Band gap
- Li₂RuO₃: 0.11 eV
- CeRuSi: 0 eV
- VRu: 0 eV
- LaRu₂: 0 eV
- CeRu₄As₁₂: 0.1 eV
- CaRuO₃: 0 eV